Bismuth iridate has a gap of 0 eV. It is a metal. Take the gap of Bi5O7I to be approximately 2.59 eV. Na3BiO4 has a gap of approximately 2.61 eV. The gap of Cs3Sb1.86Bi0.14Cl9 is approximately 2.88 eV.